InSb2S4Cl
Band-gap energy: 1.8 eV

Na2ZnGe2S6
Band-gap energy: 3.25 eV

silver sulphate (Ag2SO4)
Band-gap energy: 3.86 eV

NiNb3S6
Band-gap energy: 0 eV

SnS0.3Se0.7
Band-gap energy: 0.91 eV

Sm4GaSbS9
Band-gap energy: 2.23 eV